Ba2Mn2Sb2O is a semiconductor whose band gap is around 0.59 eV.

MgDy2S4 exhibits a band gap of 2.38 eV.

How wide is the band gap in NaCu5S3? It's 0.49 eV.

Na0.75Cu0.25In5S8 has a band gap of about 1.85 eV.

The band gap of PdPS (1.4 eV) is narrower than that of Rb4GeP4S12 (3.0 eV).

Tl2S is a semiconductor with a band gap of about 1.2 eV.

It takes 1.95 eV to lift an electron across the band gap of Ag0.5In0.5ZnS2.

Take the band gap of ZnYb2S4 to be 2.5 eV.

Cr2S3 is a semiconductor whose band gap is 0.9 eV.